The energy gap of UAl₂Si₂ is 0 eV, as it is metallic. NbNi₂Al is metallic, so its energy gap is 0 eV. What is the energy gap of aluminum (Al)? It has none, as it is a metal. What is the energy gap of ytterbium trialuminide (YbAl₃)? It has none, as it is a metal.